Mo6S3Br6's band gap is approximately 1.64 eV.

For Tc3Mo, the band gap is zero.

With a band gap of approximately 0.28 eV, YMoB4 is a narrow-gap material.

The band gap of CdMoTeO6 is about 3.59 eV.

For Ni4Mo, the band gap is zero.

Mo8Ga41 is metallic, so its band gap is 0 eV.

The band gap of SiMo3 is 0 eV, as it is metallic.

CsLiMoO4 is known to have a band gap of 4.2 eV.

Bi4MoWO12's band gap is 2.59 eV.

The accepted value for the band gap of NaEr(MoO4)2 is around 3.69 eV.